Monostrontium ruthenate is a metal (E_g = 0 eV). Strontium tetraborate (SrB4O7) possesses a band gap of 10.33 eV.